[measured] Ca3GeN (Pm-3m): unit cell = a = 4.76 Å, 21.5 Å³ per atom
[measured] C36H22Br3N10 (P-1, 293 K): unit cell = c = 17.87 Å